Table 8. Gap of some solids
Material	Eg (eV)
LaMg0.6667Ta0.3333O3	4.6
LaAl2Ge2	0
LaN5Si3	4.5
lanthanum sesquisulfide	2.8